K₂Cu₂ThS₄ has a wider band gap (2.17 eV) than Cu₃TiO₄ (2.15 eV).

Cu2Sn0.5Si0.5S3 is a semiconductor with a band gap of about 1.4 eV.

Copper monochloride exhibits a band gap of 3.4 eV.